CeMo₂Si₂C is metallic, so its band gap is 0 eV.

CeIr₃ has no band gap: it is a metal.